Values from experiment

composition & method & value [deg C] \\
\hline
Bi2Pt (Pa-3): Temperature at which cubic pyrite-type beta-PtBi2 (Pa-3) transforms on heating to trigonal gamma-PtBi2; the transition is endothermic, with the trigonal form stable above it & experiment & 420 \\